Energy gap
- MgDy2S4: 2.38 eV
- MgEr2S4: 2.38 eV
- Mg2Cu: 0 eV
- YMg2Cu9: 0 eV
- Mg2Ge: 0.54 eV
- Pb3MgNb2O9: 3.41 eV